CaFe4As3 (Pnma, orthorhombic, SDW state, 15 K) was studied experimentally, and its unit cell equals a = 11.852 Å, b = 3.735 Å, c = 11.549 Å.
As measured, H5NO (Pbca, 180 K) is found to have a unit cell of a = 6.845 Å, b = 18.828 Å, c = 6.941 Å, 7.99 Å³ per atom.
As measured, Co2SnC8Cl2O8 (P21/c) is found to have a unit cell of 19.40 Å³ per atom.
Sr2TaO3N (I4/mmm) was studied experimentally, and its unit cell equals c = 12.601 Å.
Sr3Fe2Cl2O5 (I4/mmm) was studied experimentally, and its unit cell equals a = 3.942 Å, c = 23.786 Å, 15.40 Å³ per atom.
C8H6ClF3N2O4 (P-1, 293 K) was studied experimentally, and its unit cell equals 11.54 Å³ per atom.
As measured, La0.14Co4Sb11.68 (Im-3, doped, filled skutterudite, 295 K) is found to have a unit cell of a = 9.05 Å.
Ca2MnO4 (I41/acd, powder, 300 K) was studied experimentally, and its unit cell equals a = 5.187 Å, c = 24.123 Å.